ScVO4 is a wide-gap material with a band gap of 3.49 eV.

BiNiO3 exhibits a band gap of about 1.1 eV.